composition	ordered moment (experimental) [μB]
Ba2PrCu3O6.92 (Pmmm, for Cu, 25 K)	0.62
Fe5B2P (I4/mcm, tetragonal, for Fe)	1.7
K1.7Fe4O7H0.3 (P-31m, for Fe, 4 K)	4
FeI2 (P-3m1, for Fe)	3.7
NpS (Fm-3m, for Np)	0.9
Fe2GeO4 (Fd-3m, give or take 0.1, in a non-coplanar order with six propagation vectors, by neutron diffraction, on a single crystal, for Fe)	3
BaTiCu4P4O17 (P4212, on each Cu site, at 1.5 K, by neutron diffraction, on a powder, for Cu)	0.8
Sr2FeCuSO3 (P4/nmm, powder, for Fe, 1.5 K)	3.4
NdRhIn5 (P4/mmm, with a spin-only form factor, at 1.6 K, by neutron diffraction, on a single crystal, for Nd)	2.6
Cu4MnSn (F-43m, at 22 K, by neutron diffraction, for Mn)	4.7
YMn6Sn4.14Ge1.86 (P6/mmm, for Mn, 1.5 K)	2.2
SrFeO3 (Pm-3m, at 2 K, by neutron diffraction, on a single crystal, for Fe)	3
CsMnBr3 (P63/mmc, for Mn)	3.3
Nd2Fe2O3Se2 (I4/mmm, at 1.5 K, by neutron diffraction, on a powder, for Fe)	3.2
Ba2NiMoO6 (Fm-3m, by neutron diffraction, on a powder, for Ni)	2
Ni2InSbO6 (R3, at 1.7 K, by neutron diffraction, on a powder, for Ni)	1.9
RbUO3 (Pm-3m, powder, for U)	0.2
CeAs (Fm-3m, for Ce)	0.8
Pu2O3 (P-3m1, powder, for Pu)	0.6
Ti(FeGe)6 (P6/mmm, powder, for Fe, 2 K)	1.7
NdMnSi (Pmmn, powder, for Mn, 2 K)	3
DyMg (Pm-3m, powder, for Dy)	6
EuFe2As2 (I4/mmm, in the orthorhombic phase that forms on cooling, by neutron diffraction, on a single crystal, for Fe)	0.99
Mn2VAl (Fm-3m, by neutron diffraction, for V)	0.9